For PbTe0.45Se0.35S0.2, the band gap is about 0.34 eV.

Si₂Sb₂Te₅ is characterized by a band gap of about 0.62 eV.

NaTePO₅ is a wide-gap material whose band gap is around 3.83 eV.

The band gap of Cd0.277Hg0.723Te (0.2 eV) is narrower than that of Ba₂TeO (2.93 eV).

The band gap of CsInTe₂ is 2.16 eV.

For CsZnDyTe₃, the band gap is 2.12 eV.

Li₂TiTeO₆ is a wide-gap material with a band gap of around 3.67 eV.

Cd0.877Zn0.123Te has a wider band gap (1.58 eV) than Cd0.2595Hg0.7405Te (0.16 eV).